PdMn
Band-gap energy: 0 eV

Te₂Pd
Band-gap energy: 0 eV

PdH
Band-gap energy: 0 eV

Li₂Pd₃B
Band-gap energy: 0 eV